For tin selenohypodiphosphate, the bandgap is approximately 1.73 eV.

The conduction band of cadmium diphosphide (CdP2) lies approximately 2.02 eV above its valence band.

How wide is the bandgap in In3As1.989P1.011? It's around 0.7 eV.

Going from RbPAuSe3 to SrTi(PO4)2, the bandgap rises from 1.95 eV to 3.6 eV.

The bandgap of cadmium germanium phosphide (CdGeP2) (1.8 eV) is narrower than that of SnP2S6 (2.3 eV).

Cadmium tin phosphide (CdSnP2) is a semiconductor whose bandgap is around 1.17 eV.

With a bandgap of 1.9 eV, Si4P4Ru is a semiconductor.

LiEuPSe4 has a bandgap of around 2.0 eV.